With a bandgap of 4.74 eV, praseodymium scandate is a wide-gap material. Ca₂InSbO₆ exhibits a bandgap of 4.5 eV. The valence and conduction bands of Ce₃Pt₃Sb₄ are separated by 0.08 eV. For ScPdSb, Eg = 0.23 eV. How wide is the bandgap in K₂SbF₂Cl₃? It's 4.01 eV. Na(FeSb₃)₄ has a bandgap of 0 eV. It is a metal. CuPb₁₃Sb₇S₂₄ (Eg = 1.44 eV) is a semiconductor. V₃Sb₂ is a metallic conductor, and has no bandgap. For Bi₃SbO₇, Eg = 2.71 eV. Eu(CdSb)₂ is a semiconductor. Its bandgap is 0.52 eV.